Reported measurements

formula	value (measured) [K]
CrSiTe3 (R-3, nanostructure, 4.2 nm): Ferromagnetic Curie temperature of a 4.2 nm thick CrSiTe3 flake (uncertainty 3 K), lowered from 33 K in the bulk	17
FeCu2SiS4 (Pmn21, polycrystal): Néel temperature of Cu2FeSiS4, below which the Fe spins order antiferromagnetically, taken at the susceptibility maximum	15
CrSiTe3 (R-3, film): Ferromagnetic Curie temperature of CrSiTe3 flakes thicker than 8 nm (uncertainty 1 K), unchanged from the bulk crystal	33
SnPSe3 (P21/c): Ferroelectric Curie temperature (paraelectric P21/c to polar phase on cooling) of SnPSe3 with 74% of the Se replaced by S; it rises with S content	288.47
YB6 (Pm-3m): Energy splitting (barrier height, E/kB, positive) of the two-level system attributed to off-centre Y ions next to a single boron vacancy in YB6, in a crystal of composition Y0.95B5.816; not a vacancy formation energy	51.2
BaTiO3 (Amm2): Temperature of the ferroelectric rhombohedral to ferroelectric orthorhombic (Amm2) transition, on heating, of BaTiO3 with 5% of the Ba replaced by Pb; down from 206 K for Pb-free BaTiO3 in the same study	165
Li (R-3m, 9-layer polytype, polycrystal): Approximate temperature at which 9R (R-3m) lithium transforms to fcc on warming under a pressure of 6.5 kbar (martensitic stacking transition)	140
LaCrSb3 (Pbcm): Ferromagnetic Curie temperature of single-crystal LaCrSb3 with V on 6% of the Cr sites (133 K without V)	98
KTaO3 (Pm-3m, film, 18 nm): Temperature below which polar (ferroelectric, point group 4mm) order appears in a KTaO3 (001) film under 0.9% compressive biaxial in-plane strain; unstrained KTaO3 does not order	360
NiI2 (R-3m): Ordering temperature of the helical antiferromagnetic (multiferroic) phase, TN2, in bulk NiI2, the thick limit for few-layer sheets	59
CrSb (P63/mmc): Néel temperature, from the susceptibility cusp, of the A-type antiferromagnetic (altermagnetic) order: Cr spins along c, parallel within each Cr plane and alternating from plane to plane	733
GaSb (F-43m, film, 10 nm): Ferromagnetic Curie temperature of GaSb with a nominal 2.3% of the Ga replaced by Mn (as-grown 10 nm film)	25
CrGeTe3 (R-3): Ferromagnetic Curie temperature of the bulk crystal (approximate), the thick limit for few-layer sheets	65
V2CoO4 (Fd-3m): Ferrimagnetic ordering temperature of nominal CoV2O4, with no deliberate Co-on-V antisites, the reference for Co-rich Co1+xV2-xO4	150
RbTaO3 (Amm2, powder): Temperature of the structural transition from tetragonal P4mm (above) to orthorhombic Amm2 (below), onset on cooling; no rhombohedral phase appears at lower temperature	80
MnSi (P213): Helimagnetic ordering temperature under a hydrostatic pressure of 0.69 GPa (about 30 K at ambient pressure)	19.76